Some typical values of the forbidden gap are 0.12 eV for EuCu3Fe4O12, 3.14 eV for NdCuO2, 5.4 eV for zinc silicate, 4.43 eV for barium molybdate, 4.24 eV for ScV0.1P0.9O4, 4.0 eV for strontium pyroantimonate, 1.31 eV for manganese metavanadate, 4.65 eV for Li2GeTeO6, 3.1 eV for Bi2Mo2O9 and 1.87 eV for CuAlGaO4.